For Ho(FeGe)2, the bandgap is zero. The bandgap of triiron tetraselenide is 0 eV, as it is metallic.